It takes approximately 1.54 eV to lift an electron across the bandgap of SrCdSnSe4. Take the bandgap of Sr3Ti2O5F4 to be 3.51 eV. The bandgap is 4.1 eV in strontium monosulfide, against 3.81 eV in strontium selenide (SrSe). The bandgap is 3.5 eV in Sr2MnGe2O7, against 1.3 eV in SrP2. Take the bandgap of SrTb2S4 to be 2.88 eV. Sr0.97La0.03TiO3's bandgap is 3.12 eV. Consider Sr3Ti2O7, which has a bandgap of approximately 3.2 eV. What is the bandgap of SrCsFe4As4? It has none, as it is a metal.